Table 1. Forbidden gap of some solids
Material	Eg (eV)
Y4S3(Si2O7)	3.6
LaS3Y	2.0
Cu3YTe3	0.72
Y2Cl3	1.14
Y2O2S	4.7
MgY2S4	2.38
YGa2	0
Bi2YO4Cl	2.5
SrY2S4	3.1
Y2NiMnO6	1.68